Another example is AgHgAsS₃, with a band gap of 1.9 eV. Tl₂Hg₃S₄ ($E_g$ = 2.05 eV) is a semiconductor. HfS1.66Se0.34 is a semiconductor with a band gap of 1.73 eV. The band gap of hafnium disilicide (HfSi₂) is 0 eV, as it is metallic. The band gap of HfRuP is 0 eV, as it is metallic. BaHf0.54Zr0.46S3 has a 1.94 eV band gap.